Some typical values of the band gap are 3.1 eV for Bi₁₂TiO₂₀, 0 eV for TiOsP, 3.3 eV for Bi0.5Na0.5TiO3 and 3.33 eV for BaLa₂Ti₃O₁₀.